| Material | Band gap (eV) |
|---|---|
| CeRhAl4Si2 | 0 |
| CeInCu2 | 0 |
| CeMg | 0 |
| cerium | 0 |
| CeNiGe3 | 0 |
| cerous oxide | 2.4 |